Au₅Al₂ is a metal (E_g = 0 eV). FeGa2.724Al0.276 possesses a band gap of 0.42 eV. Nb₃Al₂N is metallic, so its band gap is 0 eV. NpAl₂ has no band gap: it is a metal. AlFe has no band gap: it is a metal. CuAl is a metal (E_g = 0 eV).